It takes 3.8 eV to lift an electron across the band gap of barium sulfide (BaS). Cu2BaGeSe4 and BaZr0.9999Bi0.0001O3 have band gaps of 1.88 and 4.9 eV, respectively. The conduction band of Ba2TbBiO6 lies 0.92 eV above its valence band. Ba0.6Sr0.4TiO3 has a wider band gap (3.1 eV) than BaCu2S2 (2.3 eV). BaFe4As12 is a metal (E_g = 0 eV). Take the band gap of BaHfN2 to be 2.17 eV. BaHf0.64Zr0.36S3 exhibits a band gap of 1.96 eV. Ba2As2S4.8Se0.2 has a band gap of about 1.92 eV.